What is the forbidden gap of Rh7B3? It has none, as it is a metal.

YPd2B2C has a forbidden gap of 0 eV. It is a metal.

BN (hexagonal) is an insulator with a forbidden gap of about 5.96 eV.

Take the forbidden gap of CuBS2 to be around 3.61 eV.

The accepted value for the forbidden gap of LiB3O5 is 7.78 eV.

The accepted value for the forbidden gap of KSr4B3O9 is approximately 3.91 eV.

YNi4B has a forbidden gap of 0 eV. It is a metal.

The forbidden gap in YAl3(BO3)4 amounts to approximately 7.5 eV.

UB2C is a metallic conductor, and has no forbidden gap.

MnB2 has no forbidden gap: it is a metal.